{"formula": "TePb (Fm-3m): Solid solubility limit of Ti in PbTe, found in Pb1-xTixTe alloys with x up to 3%; with more Ti than this, TiTe2 precipitates (temperature not given)", "source": "measured", "value [at.% Ti]": 0.5}
{"formula": "Ta2Co (I4/mcm, polycrystal, 1473 K): Solubility limit of Ti in Ta2Co at 1200 °C (Ti replacing Ta), as a percentage of all atoms, from the measured Co-Ti-Ta isothermal section. A phase boundary, not an enthalpy", "source": "measured", "value [at.% Ti]": 12}
{"formula": "ZrAl3 (I4/mmm, polycrystal): Approximate solid solubility limit of Ti in D023 ZrAl3 at 1000 degC, in percent of all atoms (25 would be every Zr replaced by Ti)", "source": "measured", "value [at.% Ti]": 12}
{"formula": "Zr2Al3 (Fdd2, polycrystal, 1073 K): Solid solubility of Ti in Zr2Al3 at 800 degC: the most Ti found dissolved in the phase in equilibrated Al-Ti-Zr samples, as a percentage of all atoms", "source": "measured", "value [at.% Ti]": 1.3}